NbNi2Al is a metallic conductor, and has no bandgap.

PbFe0.5Nb0.5O3 possesses a bandgap of approximately 2.67 eV.